Rb3Ti3P5O20 exhibits a gap of 3.54 eV. The gap is 2.29 eV in Rb2SnBr5.5I0.5, against 1.8 eV in Rb7NbAs4. It takes 2.19 eV to lift an electron across the gap of Rb2TiCu2S4. Trirubidium antimonide (Rb3Sb) is a semiconductor with a gap of 1.0 eV. RbHg is metallic, so its gap is 0 eV.